Na₂H₃C₃N₃O₄ is an insulator. Its energy gap is 5.06 eV. What is the energy gap of Na₂HC₃N₃O₃? It is 5.06 eV. The energy gap is 5.15 eV in In(OH)₃, against 3.71 eV in H₄Pb₃C₄Br₄O₄. The energy gap in C₂₂H₁₄ (P-1) amounts to 1.78 eV. The accepted value for the energy gap of Mg₂CoH₅ is 2.0 eV. Consider Cu₆Ge₆O₂₄H₁₂, which has an energy gap of around 3.76 eV. The energy gap of Ni(HO)₂ (3.5 eV) is narrower than that of H₂ (15.0 eV). H₂O's energy gap is around 7.4 eV.